Table 7. Forbidden gap of some solids
Material	Eg (eV)
WB	0
BiFeWO₆	2.35
NaBi(WO₄)₂	3.47
WS₂	1.35
BaSrZnWO₆	3.5
W₂Zr	0
NiWO₄	2.97
Nd₃WO₆Cl₃	3.66
WB₂	0
BiYWO₆	2.71